## C14H10F2N3 (P21/m, 300 K)
Measured results
unit cell: 10.4 Å³ per atom

## PbMoO4 (I41/a, powder, scheelite, 300 K)
Measured results
unit cell: a = 5.43 Å, c = 12.09 Å